In the laboratory, Bi2Zr2O7 (Fm-3m) shows a unit cell of a = 5.385 Å. According to lab measurements, Ta2H15N6Cl7 (Cmcm) has a unit cell of a = 10.16 Å, b = 19.883 Å, c = 7.436 Å, 12.52 Å³ per atom. According to lab measurements, V0.4Cr1.6GaC (P63/mmc, 295 K) has a unit cell of a = 2.9 Å, c = 12.659 Å. According to lab measurements, Li2ZrTeO6 (R3) has a unit cell of a = 5.172 Å, c = 13.847 Å, 10.69 Å³ per atom. According to lab measurements, MgFe2O4 (Fd-3m, nanostructure, 300 K) has a unit cell of a = 8.36 Å. According to lab measurements, LiAlSi2O6 (C2/c, 54 K) has a unit cell of 9.71 Å³ per atom. According to lab measurements, C25H18N4OS (P-1, 295 K) has a unit cell of 10.79 Å³ per atom. According to lab measurements, SnS0.44Se1.56 (P-3m1, CdI2-type hexagonal) has a unit cell of a = 3.79 Å. According to lab measurements, Ga2S3 (P61) has a unit cell of a = 6.385 Å, c = 18.04 Å. According to lab measurements, NbFeTe2 (P21/c, 293 K) has a unit cell of 22.91 Å³ per atom. In the laboratory, Mn3InC (Pm-3m, powder) shows a unit cell of a = 3.997 Å. In the laboratory, TiPt (Pmma, powder) shows a unit cell of a = 4.59 Å. In the laboratory, C2H4N6O4 (P-1, 153 K) shows a unit cell of a = 9.28 Å, b = 9.412 Å, c = 9.666 Å. In the laboratory, HfCu5Sn2 (P63/mmc, polycrystal) shows a unit cell of a = 4.296 Å. According to lab measurements, RbAuCl4 (C2/c) has a unit cell of c = 9.76 Å. According to lab measurements, Nb3As (P42/n) has a unit cell of a = 10.294 Å, c = 5.199 Å, 17.22 Å³ per atom. According to lab measurements, Y (P63/mmc) has a unit cell of a = 3.648 Å, c = 5.732 Å. According to lab measurements, MnBiS2Br (C2/m) has a unit cell of a = 12.767 Å, b = 3.947 Å, c = 9.574 Å. In the laboratory, BaCaC2O6 (P321) shows a unit cell of a = 8.692 Å, c = 6.148 Å, 13.41 Å³ per atom. In the laboratory, EuCrO3 (Pnma, powder) shows a unit cell of a = 5.51 Å, b = 7.625 Å, c = 5.342 Å. In the laboratory, TmSi2Ni10 (P4/nmm) shows a unit cell of a = 8.168 Å, c = 4.654 Å, 11.94 Å³ per atom. In the laboratory, LiGeBO4 (Fmm2) shows a unit cell of a = 6.365 Å, b = 6.371 Å, c = 6.885 Å, 9.97 Å³ per atom. In the laboratory, CdS (F-43m) shows a unit cell of a = 5.818 Å. According to lab measurements, GdSb2O4Cl (P4212) has a unit cell of a = 7.811 Å. According to lab measurements, Cu2H3ClO3 (P-1, 294 K) has a unit cell of 10.58 Å³ per atom. According to lab measurements, Ce2NiGa12 (P4/nbm, 298 K) has a unit cell of a = 6.036 Å. In the laboratory, H5C3N3O2 (Pna21, 296 K) shows a unit cell of a = 19.132 Å, b = 6.717 Å, c = 3.891 Å, 9.62 Å³ per atom. In the laboratory, Ti1.053Al1.938Si0.009 (I41/amd) shows a unit cell of a = 3.974 Å, c = 24.317 Å. According to lab measurements, C6H5O (P21/c, 150 K) has a unit cell of 10.25 Å³ per atom. According to lab measurements, CeCd3P3 (P63/mmc, powder, hexagonal ScAl3C3-type, 300 K) has a unit cell of a = 4.277 Å, c = 20.966 Å. In the laboratory, VN (Fm-3m) shows a unit cell of a = 4.124 Å, 8.77 Å³ per atom. According to lab measurements, PrRh3C (Pm-3m, powder, cubic perovskite) has a unit cell of a = 4.187 Å.